The valence and conduction bands of Cu2ZnSn0.5Ge0.5S4 are separated by 1.94 eV. How wide is the band gap in ZnBi₂O₆? It's 1.8 eV. The valence and conduction bands of SrZnSnS₄ are separated by approximately 2.83 eV. The band gap is 3.9 eV in La₂TiZnO₆, against 1.82 eV in ZnIn₂Se₄. For Zn0.9Ga0.1N0.1O0.9, $E_g$ = 2.82 eV. SrZnGeS₄ is known to have a band gap of 3.63 eV. For Cu0.7Zn0.3, the band gap is zero. CsGdZnS₃ ($E_g$ = 3.7 eV) is a wide-gap material. Zn₃Ga₂Te₆ ($E_g$ = 1.53 eV) is a semiconductor.